formula, source, unit cell
MnH4C2O6 (C2/c), experimental, 9.98 Å³ per atom
"BaGa4 (I4/mmm, powder)", experimental, "a = 4.566 Å, c = 10.778 Å"